The band gap is 1.6 eV in BaSe3, against 0.6 eV in RhSe2. For SnS1.88Se0.12, Eg = 2.01 eV. BaHgSnSe4 is characterized by a band gap of around 1.98 eV.